KBiP₂S₆ is a semiconductor with a bandgap of 2.3 eV.

K₃Ta₂AsS₁₁ is a semiconductor whose bandgap is 2.21 eV.

The bandgap of Hg₄K is 0 eV, as it is metallic.

The valence and conduction bands of K₂Ti₆O₁₃ are separated by 3.5 eV.